What is the band gap of U2Pd2In? It has none, as it is a metal. Another example is KInSn2S6, with a band gap of around 2.17 eV. The conduction band of Ga0.2In0.8P lies about 1.54 eV above its valence band. Ba2InSbSe5 is characterized by a band gap of 1.92 eV.